| Compound | Forbidden gap (eV) |
|---|---|
| LaGdCuO₄ | 1.8 |
| Ti₄Ir₂O | 0 |